For Ni₃B, the gap is zero.

What is the gap of Ni? It has none, as it is a metal.